Researchers measured UVAgO6 (P21/c) and found that its unit cell is 14.01 Å³ per atom.
When K2FeH12S2O14 (P21/c) is measured, the unit cell is 10.75 Å³ per atom.
Researchers measured Tb3Ga5O12 (Ia-3d, powder, cubic garnet, 300 K) and found that its unit cell is a = 12.342 Å.
When CuH12C3SN6O7 (Pbcn) is measured, the unit cell is a = 13.004 Å, b = 9.268 Å, c = 8.873 Å, 8.91 Å³ per atom.
Researchers measured ScB2 (P6/mmm, 213 K) and found that its unit cell is a = 3.142 Å, c = 3.508 Å.
When CuPd (Fm-3m, 295 K) is measured, the unit cell is a = 3.765 Å.
When Ir (Fm-3m) is measured, the unit cell is a = 3.839 Å.
Researchers measured LiCeSn (F-43m) and found that its unit cell is a = 6.866 Å, 26.97 Å³ per atom.